Some typical values of the band gap are 12.65 eV for lithium calcium aluminum fluoride, 1.36 eV for Li2CoSn3S8, 5.6 eV for lithium gallium oxide and 0 eV for lithium.